## EuMn2As2 (P-3m1, of the Mn moments, by heat capacity and susceptibility, on a single crystal, for Mn)
Experimental results
Néel temperature: 142 K

## Co3O4 (Fd-3m)
Experimental results
Néel temperature: 30 K

## Ni2SiO4 (Pnma, roughly)
Experimental results
Néel temperature: 34 K

## Dy2Ni3Si5 (Ibam, roughly, of the Dy moments, by magnetic measurements, for Dy)
Experimental results
Néel temperature: 9.5 K

## HoCrO4 (I41/a, by heat capacity, on a powder)
Experimental results
Néel temperature: 25 K

## F5MnRb2 (P4/mmm, on a powder)
Experimental results
Néel temperature: 26 K

## Ho3ScO6 (R-3, with some scandium missing, by heat capacity, on a powder)
Experimental results
Néel temperature: 4.1 K

## Tm5Pd2In4 (Pbam, by magnetic susceptibility, on a polycrystal)
Experimental results
Néel temperature: 4.3 K

## KCuF3 (P4/mbm, give or take 4, assigned tentatively to this polytype, by neutron diffraction, on a sample of two mixed polytypes)
Experimental results
Néel temperature: 22 K

## DyNiSn (Pnma, of the Dy moments, by neutron diffraction, on a single crystal, for Dy)
Experimental results
Néel temperature: 6.5 K

## Hg2Os2O7 (Fd-3m, by magnetic susceptibility, on an aggregate of small crystals)
Experimental results
Néel temperature: 88 K

## NdCoGe (P4/nmm, of the Nd moments, for Nd)
Experimental results
Néel temperature: 8 K

## HoIr2Si2 (I4/mmm, of the Ho moments, by heat capacity and magnetisation, on a single crystal, for Ho)
Experimental results
Néel temperature: 22 K

## Ce2Pd2Pb (P4/mbm)
Experimental results
Néel temperature: 6.2 K

## TbAlNi (P-62m, of the Tb moments, by neutron diffraction, for Tb)
Experimental results
Néel temperature: 47 K

## BaCoS2 (P4/nmm, roughly, from the peak in specific heat, on a powder)
Experimental results
Néel temperature: 290 K

## CeCuSb2 (P4/nmm, of the Ce moments, for Ce)
Experimental results
Néel temperature: 6.9 K

## Sm3Ge13Ru4 (Pm-3n, roughly, of the Sm moments, by heat capacity, on a polycrystal, for Sm)
Experimental results
Néel temperature: 5 K

## GdSb (Fm-3m)
Experimental results
Néel temperature: 24 K

## F4K2Mn (I4/mmm)
Experimental results
Néel temperature: 42 K

## Sr2Cu3(ClO2)2 (I4/mmm, for the copper sublattice that orders first)
Experimental results
Néel temperature: 386 K

## Ho2O4Sr (Pnma, by magnetic susceptibility, on a single crystal)
Experimental results
Néel temperature: 0.62 K

## GdVO4 (I41/amd, roughly, of the Gd moments, for Gd)
Experimental results
Néel temperature: 2.5 K

## EuRh3Ge7 (R-3c, by magnetisation and heat capacity, on a polycrystal)
Experimental results
Néel temperature: 20 K